{"formula": "Ni (Fm-3m, polycrystal): Ru-Ni nearest-neighbour distance around substitutional Ru in fcc Ni with 0.2 at.% Ru (uncertainty 0.005 A; longer than the Ni-Ni distance of pure Ni)", "source": "measured", "value [A]": 2.505}
{"formula": "AlF3 (R-3c, powder, 295 K): Hexagonal lattice constant c when compressed to 18.3 GPa (12.4456 Å at zero pressure)", "source": "measured", "value [A]": 12.399}
{"formula": "SrFeO3 (Pm-3m, film): Period of the spin helix under +0.4% tensile biaxial strain in the (001) plane; the propagation vector (0.13, 0.13, 0.11) is tilted off [111] (bulk period 17-18 A)", "source": "measured", "value [A]": 17.8}
{"formula": "Cu (Fm-3m): Approximate amount by which the mean nearest-neighbour distance around Zn atoms exceeds that around Cu atoms in the same fcc brass with 35.3% Zn; positive means longer bonds around Zn", "source": "measured", "value [A]": 0.01}
{"formula": "Sr3Ti2O7 (I4/mmm, powder): Site-averaged (Ti,Fe)-O bond length along c to the inner apical oxygen (middle of the double perovskite block) with one Ti in 4 replaced by Fe; 1.995 A in undoped Sr3Ti2O7", "source": "measured", "value [A]": 2}
{"formula": "CaCuO2 (P4/mmm, film): Out-of-plane lattice constant c of a (001) CaCuO2 film on LaAlO3, under a nominal in-plane biaxial strain of -1.8% (compressive; positive is tensile). The strain is the lattice mismatch, not a measured in-plane spacing, so the film may be partly relaxed. The same work finds c = 3.178 A on NdGaO3 (+0.1%) and quotes 3.181 A for bulk", "source": "measured", "value [A]": 3.2}
{"formula": "SiNi (P213, powder, 300 K): Lattice constant c of NiSi when it takes the orthorhombic Pmmn (distorted CuTi-type, four atoms per cell) structure instead of P213, at ambient pressure", "source": "measured", "value [A]": 4.701}
{"formula": "VSe2 (P-3m1, powder, 295 K): Lattice constant c at room temperature of bulk 1T-VSe2 in its paramagnetic state (the same sample showed no clear magnetic order at the lowest temperatures measured)", "source": "measured", "value [A]": 6.1014}
{"formula": "KIO3 (P1): Lattice constant a (rhombohedral axes) at 8.7 GPa of the R3 phase that triclinic P1 KIO3 turns into above 7 GPa", "source": "measured", "value [A]": 5.89}
{"formula": "GaN (P63mc, film): Mean Sc-N nearest-neighbour bond length in wurtzite ScxGa1-xN at x = 0.06", "source": "measured", "value [A]": 2.045}
{"formula": "InN (P63mc, film): Mean In-N nearest-neighbour bond length in pure wurtzite InN, the Ga-free reference of an In1-xGaxN series (uncertainty 0.02 A)", "source": "measured", "value [A]": 2.15}
{"formula": "BeO (P63mc, powder, 2373 K): Lattice constant a of the tetragonal P42/mnm (beta) phase that wurtzite BeO turns into on heating, measured at 2100 °C (four BeO per cell; includes thermal expansion)", "source": "measured", "value [A]": 4.75}